Ba2As1.25Bi0.75Se5 is a semiconductor with a band gap of 1.37 eV.

Ruthenium diselenide (RuSe2) exhibits a band gap of 0.9 eV.

Sr2Sb2Se3O2 is characterized by a band gap of approximately 1.72 eV.

Another example is Ba3In2Ag2Se2O5, with a band gap of 1.44 eV.

LiMo6Se8 is a metallic conductor, and has no band gap.

Another example is CdSc2S4, with a band gap of 2.3 eV.

Scandium monosulphide (ScS) is a metallic conductor, and has no band gap.

What is the band gap of Sc6FeTe2? It has none, as it is a metal.

The band gap of Co2Sc is 0 eV, as it is metallic.

The conduction band of scandium sesquisulfide lies approximately 2.8 eV above its valence band.